Band gap
- Ba₃GeS₅: 3.0 eV
- BaFe₂S₃: 0.16 eV